| Material | Bandgap (eV) |
|---|---|
| PuPt2In7 | 0 |
| InI3 (P21/c) | 2.71 |
| InSb2Se4Br | 1.35 |
| CuGa0.75In0.25Se2 | 1.46 |
| indium(III) nitride (InN) | 0.7 |
| Ga0.51In0.49P | 1.9 |
| barium indium oxide | 2.94 |
| indium(III) fluoride (InF3) | 8.2 |
| TmIn3 | 0 |
| Y2InSbO7 | 2.62 |